Measured properties

compound, source, unit cell
"Sn0.96Sb0.04O2 (P42/mnm, doped, cassiterite (rutile))", lab-measured, "a = 4.751 Å, c = 3.193 Å"
Nb5Pd4P4 (I4/m), lab-measured, "a = 10.306 Å, c = 3.637 Å"
"BaHF (Pnma, powder, PbCl2-type (cotunnite), partial H/F order, Pnma setting, 300 K)", lab-measured, "a = 6.844 Å, b = 4.131 Å, c = 7.887 Å"
"C10H8N6 (P21/c, 288 K)", lab-measured, "a = 7.104 Å, b = 5.259 Å, c = 13.421 Å"
"Fe2.1V0.9Al (Fm-3m, 50 K)", lab-measured, a = 5.753 Å
"Ba4NaSb3O12 (Im-3m, 298 K)", lab-measured, "a = 8.278 Å, 14.18 Å³ per atom"
"HgH2C2I2N (P-1, 100 K)", lab-measured, 21.60 Å³ per atom
"HPbBrO (Pnma, powder)", lab-measured, "a = 7.384 Å, b = 4.089 Å, c = 10.01 Å"